Band gap
- Sn(IO₃)₄: 3.96 eV
- Tl₂Sn(AsSe₃)₂: 1.08 eV
- GeSnS₃: 2.23 eV
- TaIrSn: 2.4 eV
- Cu₂MgSnS₄: 1.6 eV
- BaCu2Ge0.3Sn0.7Se4: 1.57 eV